KSr4B3O9
Band gap: 3.91 eV

Bi(BO2)3
Band gap: 4.55 eV

YNiBC
Band gap: 0 eV

CsBe2BO3F2
Band gap: 8.23 eV